Reported measurements

| compound | unit cell, experimental |
|---|---|
| CuH12C5SIN2 (P-1, 293 K) | 11.63 Å³ per atom |
| C10Mn2O10 (C2/c) | c = 14.135 Å |
| Rb2Li14Pr3O14 (Immm) | a = 7.41 Å, b = 8.069 Å, c = 13.168 Å, 11.93 Å³ per atom |
| C11H7 (P-1, 293 K) | 9.52 Å³ per atom |